Table 9. Bandgap of some solids
Material	Eg (eV)
BaZr0.84Fe0.16O3	3.0
Zr₂Co	0